Bandgap
- LaZn3P3: 0.4 eV
- La3Ni2B2N3: 0 eV
- LaMg0.6667Ta0.3333O3: 4.6 eV
- La3Ni4Si4: 0 eV
- La7Pd3: 0 eV
- lanthanum oxide iodide: 4.82 eV
- LaFe0.5Mo0.5O3: 2.03 eV
- lanthanum monosulphide (LaS): 0 eV
- lanthanum monotelluride: 0 eV
- BaLa2ZnO5: 4.7 eV